- Th3Si2 (P4/mbm): unit cell (experimental) a = 7.835 Å, c = 4.154 Å